BaTi(PO₄)₂ is a wide-gap material with a gap of about 3.8 eV. BaHf0.45Zr0.55S3 is a semiconductor. Its gap is 1.88 eV. Ba0.5Sr0.5Nb2O6 possesses a gap of approximately 3.4 eV. Consider Ag₂BaGeSe₄, which has a gap of 1.57 eV. The conduction band of BaZnSnSe₄ lies 1.88 eV above its valence band. Another example is Ba0.928Ca0.072Si2, with a gap of about 1.17 eV.